The forbidden gap is 3.85 eV for BaLa₄Ti₄O₁₅, 1.81 eV for Cs2Sn0.25Ti0.75Br6, 0.33 eV for Tb₄Ti(SeO)₄ and 0.22 eV for MgTi(NiSb)₂.